For Sr2Sb2Se3O2, the bandgap is 1.72 eV.

CuSeO3's bandgap is 3.9 eV.